Yb2AlSi2
Band gap: 0 eV

Al2Y
Band gap: 0 eV

Zr3Al
Band gap: 0 eV

CeFe2Al10
Band gap: 0.06 eV

NiAl2O4
Band gap: 3.34 eV

Al2O3 (sapphire)
Band gap: 9.0 eV